Dilithium carbonate has a wider bandgap (7.5 eV) than LiIn2CuSe4 (1.5 eV). The valence and conduction bands of lithium cobalt phosphate are separated by approximately 4.6 eV. Lithium hexatitanate exhibits a bandgap of about 3.52 eV. The accepted value for the bandgap of Li2In2SiS6 is 3.61 eV. Lithium zinc arsenide is a semiconductor whose bandgap is about 1.51 eV.